Ag3AsS3
Bandgap: 2.0 eV

MgYb2S4
Bandgap: 2.5 eV

KThCuS3
Bandgap: 2.95 eV

HfS1.66Se0.34
Bandgap: 1.73 eV